Cs2NaYI6 is known to have a band gap of around 3.65 eV. C8H22N2OBi2I8 is characterized by a band gap of around 1.91 eV. It takes 4.1 eV to lift an electron across the band gap of Tm(IO3)3. The conduction band of Cs3Bi2I6Cl3 lies around 2.07 eV above its valence band. Zinc diiodide (ZnI2) exhibits a band gap of 4.75 eV. How wide is the band gap in Sn2SbSe2I3? It's approximately 1.22 eV. Going from Nb3Se12I to AsI3(S8)3, the band gap rises from 0.2 eV to 2.31 eV. Germanium diiodide is a semiconductor. Its band gap is 2.59 eV. It takes 2.24 eV to lift an electron across the band gap of Bi4Cl3IO4.